CuPS3
Bandgap: 2.2 eV

Ag2PbSiS4
Bandgap: 1.87 eV

Cu2Ga2.4ZnS5.6
Bandgap: 2.3 eV

HfS1.81Te0.19
Bandgap: 0.88 eV